SnS0.34Se1.66
Bandgap: 1.41 eV

molybdenum(IV) selenide
Bandgap: 1.1 eV

BaZn(SeO3)2
Bandgap: 3.8 eV

In1.6Ga0.4HgSe4
Bandgap: 1.69 eV

NbAgSe2O7
Bandgap: 3.12 eV

Cs2MnP2Se6
Bandgap: 2.19 eV